Laboratory data

Experiments find that MoO2 (P21/c, 298 K) has a formation enthalpy of -587.9 kJ/mol. Experiments find that CuSe (P63/mmc, at 298 K, by calorimetry) has a formation enthalpy of -39.6 kJ/mol. Experiment gives TiO2 (I41/amd, 298 K) a formation enthalpy of -938.7 kJ/mol. Experiment gives C10H14O4Pt (P-1, 298.15 K) a formation enthalpy of -686.9 kJ/mol. Experiments find that UAl3 (Pm-3m, powder, 293 K) has a formation enthalpy of -105.4 kJ/mol. Experiments find that LiSi (I41/a, powder, 298 K) has a formation enthalpy of -36.61 kJ/mol. Experiments find that BaCeO3 (Pnma, 298.15 K) has a formation enthalpy of -1690 kJ/mol. Experiment gives DyBr3 (R-3, powder, 298.15 K) a formation enthalpy of -834 kJ/mol. Experiment gives CoO (Fm-3m) a formation enthalpy of -237.9 kJ/mol. Experiments find that TiC (Fm-3m, give or take 0.093, at 298 K) has a formation enthalpy of -186 kJ/mol. Experiment gives MgH2Cl2O (Pnma, 298.15 K) a formation enthalpy of -967.4 kJ/mol. Experiments find that TiAl (P4/mmm) has a formation enthalpy of -72.81 kJ/mol. Experiments find that CsNH2 (P4/nmm, powder, 298.15 K) has a formation enthalpy of -118.4 kJ/mol. Experiment gives Mg2Cu (Fddd) a formation enthalpy of -28.65 kJ/mol. Experiments find that TlIO3 (R3m, 298.15 K) has a formation enthalpy of -267.4 kJ/mol. Experiments find that NpH2 (Fm-3m) has a formation enthalpy of -117.1 kJ/mol. Experiments find that CaC2 (I4/mmm, 298 K) has a formation enthalpy of -61 kJ/mol. Experiments find that Li2BeF4 (R-3, 298 K) has a formation enthalpy of -2273 kJ/mol. Experiment gives CeTi2O6 (C2/m, 298 K) a formation enthalpy of -2949 kJ/mol. Experiments find that VB2 (P6/mmm, 298 K) has a formation enthalpy of -203.7 kJ/mol. Experiment gives Cs2UCl6 (P-3m1, 298 K) a formation enthalpy of -1994 kJ/mol. Experiment gives FePt3 (Pm-3m, give or take 0.024) a formation enthalpy of -82.6 kJ/mol. Experiment gives PrPO4 (P21/c, powder, 298 K) a formation enthalpy of -1983 kJ/mol. Experiment gives Zr2Ga (I4/mcm, powder) a formation enthalpy of -160.2 kJ/mol. Experiment gives Ti5Ge3 (P63/mcm, give or take 0.052, by the third law with an estimated entropy, at 298 K, by Knudsen effusion mass spectrometry) a formation enthalpy of -558 kJ/mol. Experiment gives NaH (Fm-3m, powder) a formation enthalpy of -56.31 kJ/mol. Experiments find that Ga2Ru (Fddd, give or take 0.017, by direct synthesis calorimetry) has a formation enthalpy of -123 kJ/mol. Experiment gives RuTi (Pm-3m) a formation enthalpy of -154 kJ/mol. Experiment gives Al2SiO5 (Pnnm, 298 K) a formation enthalpy of -2592 kJ/mol. Experiment gives YZn (Pm-3m, give or take 0.023, extrapolated from higher temperatures, at 298 K, from the vapour pressure of zinc) a formation enthalpy of -89.7 kJ/mol. Experiment gives Ni2TiGa (Fm-3m, give or take 0.023, by high-temperature direct reaction calorimetry) a formation enthalpy of -170 kJ/mol. Experiment gives Mg6Pd (F-43m, powder, 298 K) a formation enthalpy of -192 kJ/mol.